[measured] C7H4BrNO (P21, 100 K): unit cell = a = 3.83 Å, b = 9.61 Å, c = 9 Å
[measured] Lu7Ni2Te2 (Imm2): unit cell = a = 3.82 Å, b = 15.09 Å, c = 9.38 Å, 24.5 Å³ per atom
[measured] Co21B6Sb2 (Fm-3m): unit cell = a = 10.59 Å, 10.2 Å³ per atom
[measured] In0.9Sn1.968Pd9.132 (Pm-3m): unit cell = a = 3.99 Å
[measured] FeS (P4/nmm, powder): unit cell = a = 3.68 Å, c = 5.03 Å
[measured] PuP2H4CO7 (Pbca, 100 K): unit cell = a = 8.6 Å, b = 11.28 Å, c = 13.79 Å, 11.1 Å³ per atom
[measured] RbCuZrSe3 (Cmcm, 293 K): unit cell = a = 3.9 Å
[measured] C6H5O3N (P21/c, 293 K): unit cell = 10.3 Å³ per atom